SnIn4S8 possesses a bandgap of about 2.0 eV.

With a bandgap of 2.17 eV, NaSnAsS4 is a semiconductor.